compound	elastic constant C11 (lab-measured) [GPa]
ZnSb (Pbca, 300 K)	92.4
Cu (Fm-3m, 300 K)	170